RhTeCl is a semiconductor whose band gap is 0.7 eV. SrCl₂ is an insulator whose band gap is around 7.5 eV. Another example is Rb₂SnBr₃Cl₃, with a band gap of 3.14 eV. CuBiSeCl₂ is a semiconductor whose band gap is 1.33 eV.